CsZnGdTe3 is characterized by an energy gap of 2.12 eV.

Mn(BiTe2)2 (Eg = 0.17 eV) is a narrow-gap material.

The energy gap of BeTe is 2.8 eV.

RhTeCl has an energy gap of 0.7 eV.